Q: What magnetic order has been measured for NpCl3 (P63/m, down to 2.7 K, from the magnetic susceptibility)?
A: none.

Q: What magnetic order has been measured for GdPS (Pnma, by magnetisation, on a single crystal, at low temperature)?
A: antiferromagnetic.

Q: What magnetic order has been measured for Tm2Ni12P7 (P-6, down to 2 K, by SQUID magnetometry)?
A: none.

Q: What magnetic order has been measured for Nb12O29 (C2/m, at low temperature)?
A: antiferromagnetic.